Bandgap
- chromium sulfide bromide (CrSBr): 1.5 eV
- rubidium hexabromotellurate: 2.19 eV